| Compound | E_g (eV) |
|---|---|
| Ag₂SnSe₃ | 0.81 |
| Ba₂GaSe₄ | 1.63 |